Bi0.6Dy0.4VO4's bandgap is about 2.62 eV. SnPbO₃ is a semiconductor whose bandgap is approximately 2.8 eV. Sr₂Sb₂S₃O₂'s bandgap is about 2.44 eV. For Ba₃In₂O₆, the bandgap is 2.8 eV.